Measured properties

In the laboratory, La3Ni2O5F (I4/mmm, powder, 300 K) shows a unit cell of a = 3.984 Å, c = 19.295 Å. In the laboratory, La5C2Br9 (Pnma, 293 K) shows a unit cell of a = 11.309 Å, b = 9.948 Å, c = 16.491 Å, 28.99 Å³ per atom. In the laboratory, Nb2SB0.6C0.4 (P63/mmc, 293 K) shows a unit cell of a = 3.304 Å, c = 11.52 Å. In the laboratory, NaBH4O4 (P21/c) shows a unit cell of 8.88 Å³ per atom. In the laboratory, Mg0.5Co0.5FeBO4 (Pnma, orthorhombic warwickite, b, setting, 296 K) shows a unit cell of b = 9.39 Å. According to lab measurements, BaTe (Fm-3m) has a unit cell of a = 6.82 Å, 39.65 Å³ per atom. According to lab measurements, BaFe2(PO4)2 (R-3) has a unit cell of a = 4.869 Å. According to lab measurements, Li2Mn3ZnO8 (P213) has a unit cell of a = 8.192 Å, 9.82 Å³ per atom. According to lab measurements, CsHgAsS3 (P21/c, 296 K) has a unit cell of 29.06 Å³ per atom. According to lab measurements, HC4Br2NO2 (P21/c, 298 K) has a unit cell of 15.94 Å³ per atom. In the laboratory, Fe0.6Ni0.4 (Fm-3m) shows a unit cell of a = 3.588 Å. According to lab measurements, Ag3PO4 (P-43n) has a unit cell of a = 6.004 Å. In the laboratory, Ti3Sb (Pm-3n, polycrystal, 295 K) shows a unit cell of a = 5.223 Å. According to lab measurements, Eu2H16S3O20 (C2/c, 120 K) has a unit cell of 9.93 Å³ per atom. According to lab measurements, TiFe0.85Ni0.15 (Pm-3m) has a unit cell of a = 2.985 Å. In the laboratory, Th2AlH3.9 (I4/mcm) shows a unit cell of a = 7.626 Å, c = 6.515 Å. According to lab measurements, RuP4 (P-1) has a unit cell of b = 7.145 Å. According to lab measurements, C14H10F2N3 (P21/m, 200 K) has a unit cell of 10.30 Å³ per atom. According to lab measurements, Ni0.7Fe0.3Al2O4 (Fd-3m) has a unit cell of a = 8.073 Å. According to lab measurements, Pt2.016Ir0.012Fe0.983Ni0.962Cu0.027 (P4/mmm) has a unit cell of a = 2.73 Å, c = 3.64 Å. In the laboratory, ErPS4 (I41/acd) shows a unit cell of a = 10.611 Å, c = 18.947 Å, 22.22 Å³ per atom. In the laboratory, Tl5Te3 (I4/mcm) shows a unit cell of a = 8.93 Å, c = 12.598 Å. In the laboratory, Gd2Mo2Se2O13H2F2 (Pmn21, orthorhombic polar Pmn21, 293 K) shows a unit cell of a = 7.062 Å, b = 9.105 Å, c = 8.996 Å. In the laboratory, NaVGe2O6 (C2/c, 295 K) shows a unit cell of a = 9.96 Å, b = 8.853 Å, c = 5.486 Å.